Cd4SiS6
Band gap: 2.75 eV

LaS1.86Se0.14
Band gap: 2.5 eV

Ba2In2Si3O10S
Band gap: 4.64 eV

AgInS2 (chalcopyrite)
Band gap: 1.9 eV

silver(I) sulfite (Ag2SO3)
Band gap: 3.31 eV

SrTb2S4
Band gap: 2.88 eV

neodymium monosulfide
Band gap: 0 eV

CuPS3
Band gap: 2.2 eV

BaSn2S5
Band gap: 2.35 eV

SnS1.7Se0.3
Band gap: 1.87 eV